copper cadmium tin sulphide
Band gap: 1.38 eV

SrCu2Sb2
Band gap: 0 eV